The band gap is 0 eV for CeCu₂Ge₂, 2.15 eV for Cu0.88Ga0.815Ge0.17S2, 0.54 eV for Mg₂Ge, 0 eV for Y₅Ge₃, 0.25 eV for Ag₂GeTe₃ and 2.27 eV for Li₂HgGeSe₄.